The accepted value for the band gap of C10H8 is 5.0 eV.

With a band gap of 2.08 eV, MnAs3H4S6N is a semiconductor.

The valence and conduction bands of Cu6Si6O24H12 are separated by about 3.8 eV.

PdH is a metal (Eg = 0 eV).

The accepted value for the band gap of C14H10 is 3.9 eV.

C24H26N2O2S2 is a semiconductor whose band gap is about 2.74 eV.

The band gap of H2O is 7.4 eV.

C3H7NO2S is characterized by a band gap of around 4.68 eV.

The accepted value for the band gap of Cu2PHO5 is approximately 3.2 eV.

SiHO0.14 is a semiconductor whose band gap is around 2.47 eV.